| Crystal | Band gap (eV) |
|---|---|
| Ba3SnSb2Se8 | 0.97 |
| UPdSb | 0 |